The valence and conduction bands of Li₂MgSnSe₄ are separated by 2.62 eV. The accepted value for the energy gap of CuAuSe₄ is 0.52 eV. The energy gap is 3.2 eV in Li₅GaSe₄, against 1.06 eV in CuSbPbS1.5Se1.5. Antimony selenobromide (SbSeBr) is a semiconductor. Its energy gap is about 1.84 eV. Na₄MgSi₂Se₆ is characterized by an energy gap of 2.85 eV.